Some typical values of the band gap are 0 eV for FeSn, 0 eV for Cu6Sn5, 0.78 eV for SnZr0.58Ti0.42Se3 and 2.4 eV for SnI2.